Measured properties

Experiments find that LuIO (P4/nmm) has a unit cell of a = 3.85 Å.
Experiment gives C12H7O2 (P-1, 296 K) a unit cell of 10.24 Å³ per atom.
Experiments find that Ti0.94Zr0.06C (Fm-3m, rock salt) has a unit cell of a = 4.344 Å.
Experiment gives AgIO3 (Pca21) a unit cell of a = 15.17 Å, b = 7.265 Å, c = 5.786 Å, 15.94 Å³ per atom.
Experiment gives Ge3Pb5O11 (P3) a unit cell of a = 10.19 Å, c = 10.624 Å, 16.76 Å³ per atom.
Experiments find that Co2MnSn (Fm-3m) has a unit cell of a = 5.984 Å.
Experiment gives RbZn13 (Fm-3c) a unit cell of a = 12.452 Å.
Experiment gives Cs2CoCl4 (Pnma, orthorhombic Pnam, Pnam setting) a unit cell of a = 9.771 Å, b = 12.973 Å, c = 7.401 Å.
Experiment gives KNbF6 (P-4c2) a unit cell of a = 5.18 Å, c = 10.05 Å.
Experiments find that Fe0.4Co0.6As2 (Pnnm) has a unit cell of a = 5.207 Å, b = 5.946 Å, c = 2.979 Å.
Experiment gives C18H22N2O4 (P-1, 295 K) a unit cell of a = 7.216 Å, b = 7.335 Å, c = 8.845 Å.
Experiment gives SrMg0.85In3.15 (I-4m2, 296 K) a unit cell of a = 4.709 Å, c = 12.563 Å.
Experiments find that InSbSe3 (Pnma) has a unit cell of b = 3.96 Å.
Experiment gives C4H5NO2 (P21/c, 120 K) a unit cell of 9.14 Å³ per atom.
Experiment gives CaAlF5 (C2/c) a unit cell of 13.09 Å³ per atom.
Experiments find that Tb5Rh2In4 (Pbam, powder, 295 K) has a unit cell of a = 18.115 Å, b = 7.971 Å, c = 3.633 Å.
Experiment gives CoH4Cl2O2 (C2/m, 5 K) a unit cell of 12.02 Å³ per atom.
Experiment gives CsAu (Pm-3m, 293 K) a unit cell of a = 4.258 Å, 38.60 Å³ per atom.
Experiment gives ErWClO4 (C2/m) a unit cell of a = 10.188 Å.
Experiment gives VO2 (C2/m) a unit cell of a = 12.093 Å, b = 3.702 Å, c = 6.433 Å.
Experiments find that SrTaO2N (I4/mcm) has a unit cell of a = 5.694 Å, c = 8.066 Å.
Experiments find that C5H5N3O (P-1, powder, 100 K) has a unit cell of a = 5.126 Å, b = 5.71 Å, c = 9.856 Å.
Experiment gives Si3Ru2 (P-4c2) a unit cell of a = 5.526 Å, c = 8.823 Å, 13.47 Å³ per atom.
Experiments find that AlV0.667Mo1.333C (P63/mmc) has a unit cell of a = 2.97 Å, c = 13.34 Å.